For ScCuCa0.01O2, the energy gap is about 3.91 eV. TbV₂BiO₈ is a semiconductor with an energy gap of 2.62 eV.